HfO2 (P21/c, powder): Upper bound on how much Si substitutes for Hf in monoclinic HfO2 made by solid-state reaction of the oxides: the substitution limit lies below this amount, and the excess Si appears as cristobalite SiO2 | experimental | value 9 at.% Si